According to lab measurements, C8H14O4 (P1, 296 K) has a unit cell of a = 5.73 Å, b = 6.35 Å, c = 6.5 Å.
According to lab measurements, CdP2 (P43212) has a unit cell of a = 5.28 Å, c = 19.75 Å.